KLaTiO₄'s band gap is around 4.09 eV.

How wide is the band gap in beryllia (BeO)? It's approximately 10.6 eV.